Band gap
- PdTl2: 0 eV
- TmSbPd: 0.09 eV
- K2PdCl4: 1.83 eV
- PdCoO2: 0 eV
- PdPAs: 0.45 eV
- YbPd: 0 eV